Values from experiment

- Ta2FeB2 (P4/mbm, powder, 300 K): Share of Fe sites found vacant in as-synthesised Ta2FeB2 (refined composition Fe0.94(1)Ta2B2, i.e. Fe occupancy lowered from 1 to 0.94); the Ta site was full and no Ta-on-Fe antisites were detected. A grown-in concentration, not shown to be an equilibrium one: value (experimental) 6 % of Fe sites